Table 9. Band gap of some solids
Material	E_g (eV)
Ca5In2Sb6	0.64
HoNiSb	0.15
antimony telluride iodide (SbTeI)	1.28
Cs3Bi0.4Sb1.6Br9	2.47
KSbS2	1.67
Cu3SbSe3	0.95